Table 7. Band-gap energy of some solids
Material	E_g (eV)
BaSn2S5	2.35
BaZn2As2	0.23
Ba0.999Eu0.001ClI	6.26
LiBa2GaS4	3.54